Values from experiment

[lab-measured] HCO2 (P21/c, for a mole of oxalic acid molecules, at 318 K): sublimation enthalpy = 93 kJ/mol